Going from C₁₆H₂₂Br₆F₂N₂Sn to SrSiN₂, the forbidden gap rises from 2.58 eV to 4.2 eV.

The forbidden gap of CuNi(CN)₄ is 2.7 eV.

C₈H₂₂N₂OBi₂I₈ has a forbidden gap of approximately 1.91 eV.

The accepted value for the forbidden gap of Zn0.07Ga0.93N0.93O0.07 is about 2.89 eV.

Consider Li0.9Zn0.1Ge1.9Ga0.1N3, which has a forbidden gap of around 3.72 eV.

Another example is Li0.2Zn0.8Ge1.2Ga0.8N3, with a forbidden gap of around 3.16 eV.

C₁₈H₄₂Bi₂I₉N₃ possesses a forbidden gap of about 2.02 eV.

How wide is the forbidden gap in CaMgZnN₂? It's 2.45 eV.

Consider CaAlSiN₃, which has a forbidden gap of about 4.91 eV.